Experiments find that UO2 (Fm-3m, polycrystal) has a longitudinal speed of sound of 5.5 km/s.

Experiment gives LuNiSb (F-43m, polycrystal, 295 K) a longitudinal speed of sound of 4.5 km/s.

Experiment gives BaSnO3 (Pm-3m, at 95% of full density, at room temperature, by ultrasonic pulse-echo, on a polycrystal) a longitudinal speed of sound of 6.4 km/s.

Experiment gives Ti (P63/mmc, polycrystal, 298 K) a longitudinal speed of sound of 6 km/s.

Experiment gives CaMg2Sb2 (P-3m1, polycrystal) a longitudinal speed of sound of 4.3 km/s.

Experiment gives U3Si2 (P4/mbm, polycrystal, 96% dense, 300 K) a longitudinal speed of sound of 3.8 km/s.

Experiment gives CuInSe2 (I-42d, diamond-like) a longitudinal speed of sound of 3.8 km/s.

Experiment gives SiO2 (P42/mnm, polycrystal) a longitudinal speed of sound of 12 km/s.

Experiments find that MgSiO3 (Pnma) has a longitudinal speed of sound of 11 km/s.

Experiment gives MgO (Fm-3m) a longitudinal speed of sound of 9.7 km/s.

Experiment gives Nd (P63/mmc) a longitudinal speed of sound of 2.8 km/s.

Experiments find that Fe0.85Si0.15 (Im-3m, 300 K) has a longitudinal speed of sound of 6.2 km/s.

Experiment gives Ca3Al2Si3O12 (Ia-3d, from the bulk and shear moduli) a longitudinal speed of sound of 9.3 km/s.

Experiment gives ZrFe2 (Fd-3m, polycrystal, 99.1% dense) a longitudinal speed of sound of 5.7 km/s.